Bandgap
- La₂CoIrO₆: 0.26 eV
- LuCoC₂: 0 eV
- CeCoGe₃: 0 eV
- CeCo₃B₂: 0 eV